compound & method & value [at.% La] \\
\hline
Y (P63/mmc, polycrystal): La content above which Sm-type stacking begins to appear in the microstructure of hcp Y-La alloys (approximate Y-rich boundary of the Sm-type range) & experiment & 40 \\